Laboratory data

When NiAs2 (Pnnm) is measured, the unit cell is a = 4.758 Å, b = 5.795 Å, c = 3.544 Å.
When Mn0.95W0.05CoGe (P63/mmc, 295 K) is measured, the unit cell is a = 4.073 Å, c = 5.287 Å.
Researchers measured Y2InSbO7 (Fd-3m, 295 K) and found that its unit cell is a = 10.432 Å.
Researchers measured BiFe0.9999Li0.0001O3 (R3c, nanostructure, 295 K) and found that its unit cell is a = 5.579 Å, c = 13.859 Å.